{"formula": "Sr2Ni(ClO)2 (I4/mmm, powder): Neel temperature of Sr2NiO2Cl2 (high-spin S = 1 Ni2+, antiferromagnetic correlations within each NiO2 plane), from a small cusp in the magnetic susceptibility that the authors attribute to likely long-range antiferromagnetic order; the spin structure was not determined in this work", "source": "experimental", "value [K]": 210}
{"formula": "CrSb2 (I4/mcm, powder): Temperature below which ferromagnetic CuAl2-type CrSb2 enters an antiferromagnetic spin-density-wave state, with ferromagnetic sheets of Cr spins in the ab plane that vary along c, approximate", "source": "experimental", "value [K]": 90}
{"formula": "Fe3N (P6322): Curie temperature of ε-Fe3N, below which the Fe moments order ferromagnetically (all parallel, perpendicular to the c axis)", "source": "experimental", "value [K]": 575}
{"formula": "La3InCoS7 (P63): Approximate temperature near which the measured magnetic susceptibility of La3CoInS7 curves concave down, a feature the author likens to the broad maxima ascribed in La3MAlS7 to one-dimensional antiferromagnetic coupling along the metal chains. It is a broad feature that only suggests antiparallel Co spins, not a Neel temperature; no ordering transition is reported between 2 and 300 K", "source": "experimental", "value [K]": 100}
{"formula": "YVO3 (Pnma): Neel temperature of the monoclinic P21/c (P21/b) phase, below which the V moments order antiferromagnetically, mainly C-type in the ab plane with a weak G-type part along c; the order becomes pure G-type when the crystal returns to Pnma at 77 K", "source": "experimental", "value [K]": 116}
{"formula": "FePSe3 (R-3, nanostructure, 1 layer): Néel temperature of monolayer FePSe3 (antiferromagnetic; zigzag order assigned by likeness to the bulk), lower than the bulk's 110 K", "source": "experimental", "value [K]": 98}
{"formula": "TmZn (Pm-3m): Ferromagnetic Curie temperature of TmZn under 1.40 GPa of hydrostatic pressure (uniform compression, not biaxial strain), up from 8.4 K at ambient pressure; the paper's results and conclusions give 11.2 K, its abstract 11.5 K", "source": "experimental", "value [K]": 11.2}
{"formula": "GdCo5 (P6/mmm, powder): Ferrimagnetic compensation temperature of GdCo3Ni2, with 40% of the Co replaced by Ni, taken where the magnetization changes sign on warming in zero applied field", "source": "experimental", "value [K]": 235}
{"formula": "V3S4 (C2/m, powder): Neel temperature of V3S4 with one third of the V replaced by Fe (FeV2S4): long-range, essentially collinear antiferromagnetic order with propagation vector (1/2, 0, 1/2) in I2/m", "source": "experimental", "value [K]": 135}
{"formula": "SrFeO3 (Pm-3m, film): Neel temperature (onset of helical antiferromagnetic order) under +0.5% tensile biaxial strain in the (001) plane, against 133 K quoted for the unstrained bulk", "source": "experimental", "value [K]": 117}
{"formula": "MnCoSi (Pnma, polycrystal): Ferromagnetic Curie temperature of orthorhombic MnCoSi1-xGex with 80% of the Si replaced by Ge (x = 0.80)", "source": "experimental", "value [K]": 360}
{"formula": "NiPS3 (C2/m, nanostructure, 10 layers): Transition temperature to weak ferromagnetic order in cobalt-free NiPS3 nanosheets containing sulfur vacancies left by synthesis (vacancy concentration not given). The weak ferromagnetism appears below this temperature and is attributed to the S vacancies; NiPS3 without them is a zigzag antiferromagnet", "source": "experimental", "value [K]": 25}
{"formula": "Ni2Mo3O8 (P63mc, powder): Curie-Weiss temperature (positive = ferromagnetic; fit over 150-300 K) when Mg replaces half of the Ni, mainly on the tetrahedral site, and not Mo (MgNiMo3O8); it rises from -55.5 K in undoped Ni2Mo3O8", "source": "experimental", "value [K]": 6.5}
{"formula": "CsP(HO2)2 (P21): Ferroelectric Curie temperature of CsH2PO4 (paraelectric P21/m to ferroelectric P21 on cooling) at a pressure of 1 bar: the unstrained reference of a hydrostatic-pressure series in which the ordering temperature falls to 123 K at 3.6 kbar", "source": "experimental", "value [K]": 153}
{"formula": "AuCu (P4/mmm): temperature below which L1_0 chemical order (AuCu I, P4/mmm) is stable, giving way above it to the long-period superstructure AuCu II", "source": "experimental", "value [K]": 658}
{"formula": "Al(FeB)2 (Cmmm): Ferromagnetic ordering (Curie) temperature of Fe2AlB2 with Fe-on-Al antisites: the Fe-rich end of a crystal whose Fe:Al ratio runs from 1.94 to 2.06 (stoichiometric is 2; about 1-2% of Al sites). It rises monotonically with Fe:Al, from 280 K at the Al-rich end to this value", "source": "experimental", "value [K]": 315}
{"formula": "V2ZnO4 (Fd-3m): Spin-glass freezing temperature (no long-range magnetic order) of the spinel with 70% of the Zn replaced by Li, Li0.7Zn0.3V2O4, from zero-field-cooled magnetization", "source": "experimental", "value [K]": 9}
{"formula": "Fe2O3 (R-3c, nanostructure): Morin transition temperature (antiferromagnetic below, weakly ferromagnetic above) of hematite nanocrystallites with 1 wt% Ni, down from 257 K without Ni", "source": "experimental", "value [K]": 245}
{"formula": "Mn3Ge (I4/mmm): Temperature near which tetragonal D022 Mn3Ge transforms to hexagonal D019 on heating, with 0.03 excess Mn per formula unit in place of Ge (Mn3.03Ge0.97); more excess Mn raises it", "source": "experimental", "value [K]": 858}
{"formula": "BaLa2MnS5 (I4/mcm, powder): Néel temperature, below which the Mn2+ spins order antiferromagnetically (paramagnetic above)", "source": "experimental", "value [K]": 58.5}
{"formula": "CsVI3 (P63/mmc): Néel temperature of CsVI3 (uncertainty 1 K): antiferromagnetic order, with V spins antiparallel from one V plane to the next along the c-axis chains and in a 120° triangular arrangement within each plane (easy-plane type)", "source": "experimental", "value [K]": 32}
{"formula": "Mn3Sn (P63/mmc, powder): Temperature of the pressure-induced transition from commensurate inverse triangular antiferromagnetic order (above) to incommensurate antiferromagnetic order (below) in Mn3.05Sn0.95 at 1.5 GPa hydrostatic pressure; at ambient pressure the order stays commensurate below the Neel temperature of about 420 K", "source": "experimental", "value [K]": 175}
{"formula": "Mn5Si3 (P63/mcm, polycrystal): Néel temperature (paramagnetic to collinear antiferromagnetic) of undoped Mn5Si3, the reference for the Fe-substituted series", "source": "experimental", "value [K]": 100}
{"formula": "SrHfO3 (Pnma, powder): Temperature above which SrHfO3 (Pnma at room temperature) is cubic Pm-3m: the I4/mcm to Pm-3m transition, at which octahedral rotation order vanishes, consistent with second order", "source": "experimental", "value [K]": 1360}